Measured properties

Ho2CoGa8 (P4/mmm, along a, with the field along a, from the magnetic susceptibility, on a single crystal) | measured | effective paramagnetic moment 10.48 μB
NaYbSe2 (R-3m, in the basal plane, fitted above 100 K, from a Curie–Weiss fit, on a single crystal) | measured | effective paramagnetic moment 4.54 μB
NaYbSe2 (R-3m, fitted above 70 K, from a Curie–Weiss fit, on single crystals) | measured | effective paramagnetic moment 4.5 μB
NdTe3 (Cmcm, a mean over directions, from a Curie–Weiss fit, on a single crystal) | measured | effective paramagnetic moment 3.56 μB
CeIrSi (P213, fitted above 75 K, by magnetic susceptibility, on a polycrystal) | measured | effective paramagnetic moment 2.53 μB
PrPd2Si2 (I4/mmm, fitted above 50 K, from a Curie–Weiss fit, on a polycrystal) | measured | effective paramagnetic moment 3.59 μB
Ba2GdSbO6 (Fm-3m) | measured | effective paramagnetic moment 7.72 μB
Yb3Pt4 (R-3, roughly, fitted above about 150 K, from a Curie–Weiss fit, on a single crystal) | measured | effective paramagnetic moment 4.24 μB
EuZnGe (P63/mmc, along c, from the inverse magnetic susceptibility, on a single crystal) | measured | effective paramagnetic moment 7.89 μB
Ce2RuZn4 (P4/nmm, for the magnetic one of two Ce sites, fitted above 50 K, from the magnetic susceptibility, on a polycrystal) | measured | effective paramagnetic moment 2.57 μB
EuNiGe3 (I4mm, fitted above 50 K, from a Curie–Weiss fit, on a polycrystal) | measured | effective paramagnetic moment 7.83 μB
HoPdBi (F-43m, fitted above 50 K, from the magnetic susceptibility, on a single crystal) | measured | effective paramagnetic moment 10.3 μB
CePt3B (P4mm, from the magnetic susceptibility) | measured | effective paramagnetic moment 2.39 μB
ErAl2Ge2 (P-3m1, along c, from a modified Curie–Weiss fit, on a single crystal) | measured | effective paramagnetic moment 9.31 μB
NdCo2Ge2 (I4/mmm, a mean over directions, at high temperatures, from a Curie–Weiss fit, on a single crystal) | measured | effective paramagnetic moment 3.6 μB
EuMg2Bi2 (P-3m1, in the basal plane, from a Curie–Weiss fit, on a single crystal) | measured | effective paramagnetic moment 7.77 μB
Ce2CuGe6 (Amm2, on a polycrystal) | measured | effective paramagnetic moment 2.48 μB
Nd2O3 (P-3m1, a mean over directions, fitted from 160 to 350 K, from the magnetic susceptibility, on a single crystal) | measured | effective paramagnetic moment 3.63 μB
UBe13 (Fm-3c, fitted above 120 K, from the magnetic susceptibility, on a single crystal) | measured | effective paramagnetic moment 3.56 μB
EuZn2P2 (P-3m1, in the basal plane, fitted from 30 to 300 K, from a Curie–Weiss fit, on a single crystal) | measured | effective paramagnetic moment 8.19 μB
EuAg4Sb2 (R-3m, in the basal plane, fitted from 20 to 300 K, from a Curie–Weiss fit, on a single crystal) | measured | effective paramagnetic moment 7.91 μB
ErAl2Ge2 (P-3m1, in the basal plane, from a modified Curie–Weiss fit, on a single crystal) | measured | effective paramagnetic moment 9.73 μB
TbTaO4 (P2/c, fitted from 50 to 300 K, by a Curie–Weiss fit, on a polycrystal) | measured | effective paramagnetic moment 9.65 μB
Al2NpPd5 (I4/mmm, in the basal plane, from the magnetic susceptibility) | measured | effective paramagnetic moment 3.22 μB
GdGe3Ni (Cmmm, from the paramagnetic susceptibility) | measured | effective paramagnetic moment 8 μB
TmNi2B2C (I4/mmm, from a Curie–Weiss fit) | measured | effective paramagnetic moment 7.54 μB
TbRh3B (Pm-3m, from a Curie–Weiss fit, on a polycrystal) | measured | effective paramagnetic moment 9.5 μB
U2RhIn8 (P4/mmm, along c, from a Curie–Weiss fit, on a single crystal) | measured | effective paramagnetic moment 3.45 μB
TbPtIn (P-62m, fitted above 150 K, from a Curie–Weiss fit, on a single crystal) | measured | effective paramagnetic moment 9.74 μB
EuMgSi (Pnma, fitted from 50 to 300 K, by magnetic susceptibility, on a polycrystal) | measured | effective paramagnetic moment 7.97 μB
TbVO4 (I41/amd, roughly, fitted above 50 K, by a Curie–Weiss fit to susceptibility, on a polycrystal) | measured | effective paramagnetic moment 9.71 μB
GdSi2Pt2 (P4/nmm, fitted above 190 K, from a Curie–Weiss fit, on a single crystal) | measured | effective paramagnetic moment 8 μB